In the laboratory, Ca0.94Mn0.06WO4 (I41/a, nanostructure) shows a highest zone-centre phonon of 902 cm⁻¹.